BPS₄ is a wide-gap material with a band gap of 3.3 eV. For PbTe0.5Se0.35S0.15, E_g = 0.33 eV. GeS possesses a band gap of approximately 1.65 eV. The accepted value for the band gap of Cu₂SiS₃ is about 2.56 eV. Ba3Sc0.5In1.5O5Cu2S2's band gap is 2.09 eV. Zn₂In₂S₅'s band gap is approximately 2.62 eV. The band gap of Ag₈GeS₆ (1.39 eV) is narrower than that of K₂Hg₆S₇ (1.51 eV). SnIn₄S₈ (E_g = 2.0 eV) is a semiconductor. The accepted value for the band gap of SrCuSF is about 3.1 eV.